Measured properties

In the laboratory, CeTe2 (P4/nmm, by susceptibility and specific heat) shows a Néel temperature of 4.3 K.